Values from experiment

| compound | band gap [eV], experimental |
|---|---|
| HfSe2 (P-3m1, CdI2-type layered hexagonal, optical absorption, 300 K) | 1.22 |
| GaSe (R3m, film, 3 layers, Scanning tunnelling spectroscopy, 77 K) | 2.3 |
| TlBr (Pm-3m, luminescence excitation spectra) | 2.63 |
| Li2ZnSnS4 (Pc, powder, diffuse reflectance) | 2.87 |
| Ag3PS4 (Pmn21, powder, diffuse reflectance) | 2.43 |
| Zn0.6Cd2.4P2 (P42/nmc, film, 300 K) | 0.74 |
| LiMn2O4 (Fd-3m) | 1.2 |
| ZnSiP2 (I-42d, experimental pseudodirect gap quoted from Landolt-Börnstein) | 2.07 |